RbTiPO5 is known to have a bandgap of 3.35 eV.

Going from TlBiP2Se6 to GaInP2, the bandgap rises from 1.23 eV to 1.9 eV.

$E_g$(BaCd2P2) = 1.46 eV.

Yttrium phosphide (YP) possesses a bandgap of around 1.0 eV.

For Li3GaP2, the bandgap is 2.18 eV.

The accepted value for the bandgap of boron subphosphide is 3.3 eV.

The bandgap of Cs2MnP2Se6 is around 2.19 eV.

Na3InP2 is a semiconductor. Its bandgap is 1.37 eV.

The bandgap in potassium pentadecaphosphide (KP15) amounts to 1.8 eV.